The band gap is 5.8 eV in barium aluminum oxide, against 5.59 eV in Ba3Y4O9. Sr0.98Ba0.02SnO3 is a wide-gap material with a band gap of 3.97 eV. The accepted value for the band gap of BaGa2SiSe6 is 2.88 eV.